Table 2. Band gap of some solids
Material	E_g (eV)
In0.14Ga0.86Sb	0.55
Sr(SbO₃)₂	5.0